| Crystal | Band gap (eV) |
|---|---|
| Sr2SnSe3F2 | 2.24 |
| Zn0.25Mn0.75Ga2Se4 | 2.52 |
| GeS0.39Se0.61 | 1.33 |
| Ba3In2Ag2Se2O5 | 1.44 |
| Li2HgSnSe4 | 1.93 |
| Cu2HgSnSe4 | 0.17 |
| Rb4GeP4Se12 | 2.0 |
| Na0.35K0.65AsSe2 | 2.01 |
| HgEuGeSe4 | 1.97 |
| CuIn0.88Ga0.12Se2 | 1.02 |